It takes 5.72 eV to lift an electron across the bandgap of DyOCl.

Ba1.724H2.447Cl has a bandgap of 3.1 eV.

How wide is the bandgap in HgCl2? It's about 4.4 eV.

PbClF is an insulator whose bandgap is around 5.2 eV.